Cerium niobate (CeNbO4)'s band gap is 3.25 eV.

The conduction band of CsCe2CuSe4 lies around 1.55 eV above its valence band.

CeNiGe2 has a band gap of 0 eV. It is a metal.

With a band gap of 2.7 eV, CeTi2O6 is a semiconductor.

For CeNi2, the band gap is zero.

Ceric oxide (CeO2) is a wide-gap material whose band gap is 3.2 eV.